Ag2BaGeS4 has a wider band gap (2.12 eV) than BaSi2 (1.3 eV).

B12As2 is known to have a band gap of 3.47 eV.

The accepted value for the band gap of YbB6 is approximately 0.3 eV.

For B12Sc, the band gap is zero.

Take the band gap of SiB3 to be 2.0 eV.